Laboratory data

Ba (Im-3m, with the zero-point energy taken out) by measurement -> cohesive energy 1.9 eV per atom
GaP (F-43m, with the zero-point energy taken out) by measurement -> cohesive energy 3.6 eV per atom